For Cu2ZnSn0.5Si0.5S4, Eg = 1.7 eV. The conduction band of Pb0.93Sn0.07Te lies around 0.16 eV above its valence band. Another example is Ag2MnSnS4, with a bandgap of 2.0 eV. CsSn0.66Ge0.34Br3's bandgap is around 1.9 eV. The accepted value for the bandgap of Cu1.95Zn1.1Sn0.96Se4 is about 1.01 eV. SnZr0.58Ti0.42Se3 is a semiconductor whose bandgap is approximately 0.78 eV.